| Crystal | E_g (eV) |
|---|---|
| KSnAs | 0.65 |
| CuInSnSe4 | 0.71 |
| Cs2SnI2Cl2 | 2.62 |
| Li2CdSnS4 | 3.26 |